Consider SbSBr, which has a band gap of around 2.22 eV. The valence and conduction bands of Cs2TeBr6 are separated by approximately 2.2 eV. Consider Ba1.812H2.618Br, which has a band gap of 3.1 eV. Cs2SnI3.18Br2.82 is a semiconductor whose band gap is approximately 1.52 eV.